Experimental results

## BaGa4Se7 (Pc, at 1045 nm, least principal value)
Experimental results
refractive index: 2.4897

## NaNO2 (Imm2, along a)
Experimental results
refractive index: 1.3455